| Material | Band gap (eV) |
|---|---|
| TlSbP2S6 | 2.34 |
| lanthanum chromium triantimonide (LaCrSb3) | 0 |
| RuSb | 0 |
| cerium diantimonide | 0 |